Rb2TiCu2S4 has a 2.19 eV band gap.

How wide is the band gap in Sn3Se5S? It's 1.41 eV.

Consider zinc disulfide, which has a band gap of 2.7 eV.

CrTa3S6 is a metal, with no band gap.

La5Cu6O4S7 and C24H26N2O2S2 have band gaps of 2.0 and 2.74 eV, respectively.

The conduction band of Cu(NCS)2 lies 1.3 eV above its valence band.

Rb2Hg6S7 exhibits a band gap of 1.55 eV.

BaGeOS2 is known to have a band gap of 4.43 eV.

The valence and conduction bands of BaCu3GaS4 are separated by about 2.2 eV.